For lead selenite (PbSeO3), $E_g$ = 3.17 eV. How wide is the band gap in Rb2CdP2Se6? It's about 2.58 eV. KSmGeSe4's band gap is 2.2 eV. SnS1.88Se0.12 is characterized by a band gap of approximately 2.01 eV.